Another example is Sr3Ti2O7, with a band gap of about 3.2 eV.

Another example is La2Ti2O7, with a band gap of 3.8 eV.

Cs2TiI2Br4 exhibits a band gap of 1.38 eV.

CeTiGe is metallic, so its band gap is 0 eV.

For TiCo, the band gap is zero.

The band gap in Sr0.93La0.07TiO3 amounts to 3.15 eV.